LaMg₂ has a band gap of 0 eV. It is a metal.

LiMgVO₄ exhibits a band gap of 3.43 eV.